Bandgap
- potassium bismuthate: 2.04 eV
- Bi₇O₅F₁₁: 4.05 eV
- Ba₂Bi₃: 0 eV
- Bi2Te1.584S1.416: 0.2 eV
- bismuth(III) iodide (BiI₃): 1.7 eV
- Mg3Sb1.4Bi0.6: 0.27 eV
- BBN: 3.3 eV
- CeV₂BiO₈: 1.69 eV
- Bi₅O₇I: 2.59 eV
- cesium bismuth bromide (Cs₃Bi₂Br₉): 2.54 eV